[experimental] CH4N2S (Pnma, 293 K): bulk modulus = 8 GPa
[experimental] V2AlC (P63/mmc, powder): bulk modulus = 201 GPa
[experimental] ZnSb (Pbca, roughly, at 300 K, from ultrasonic elastic constants): bulk modulus = 54.8 GPa
[experimental] PrP (Fm-3m, powder): bulk modulus = 74 GPa
[experimental] Y2C2I2 (C2/m, powder, layered monoclinic C2/m, 300 K): bulk modulus = 37 GPa
[experimental] GaP (F-43m, 300 K): bulk modulus = 88.2 GPa
[experimental] Sm2O3 (C2/m, powder): bulk modulus = 153 GPa
[experimental] Y (P63/mmc): bulk modulus = 41.17 GPa